- Th2Ag (I4/mcm): unit cell (experimental) a = 7.591 Å, c = 5.844 Å, 28.06 Å³ per atom
- Co2N (Pnnm, powder): unit cell (experimental) b = 4.344 Å
- Yb2S3 (R-3c): unit cell (experimental) a = 6.772 Å, c = 18.28 Å, 24.20 Å³ per atom
- EuCu4As2 (R-3m): unit cell (experimental) a = 4.183 Å, c = 23.154 Å, 16.71 Å³ per atom
- Ti1.038Al1.95Si0.012 (I41/amd): unit cell (experimental) a = 3.97 Å, c = 24.31 Å
- Ni0.97Sn0.03O (Fm-3m, doped, rock salt): unit cell (experimental) a = 4.181 Å
- LuB2 (P6/mmm): unit cell (experimental) a = 3.244 Å, c = 3.706 Å, 11.26 Å³ per atom
- GaAgI4O12 (P-1, 298 K): unit cell (experimental) 14.57 Å³ per atom